Measured properties

CuIr1.2Pt0.8Se4 (Fd-3m) | measured | unit cell a = 10.374 Å